Experimental results

Experiments find that MoSi2.067 (I4/mmm, 298.15 K) has a standard entropy of 61.49 J/(mol K). Experiments find that Li13Sn5 (P-3m1, powder, 298 K) has a standard entropy of 516.4 J/(mol K).